Experimental results

Mn3Al10 (P63/mmc, 296 K): Fraction of the normally empty 2d sites filled by Ni in Ni-doped Mn3Al10 of composition Al20Mn5.37Ni1.31 (4.9 at.% Ni); all three Al sites refine as fully occupied by Al by measurement -> value 0.342 fraction of sites